The energy gap is 0 eV for P3Pd7, 0 eV for Ta4Pd3Te16, 0 eV for Pd3B and 0 eV for BiPdSe.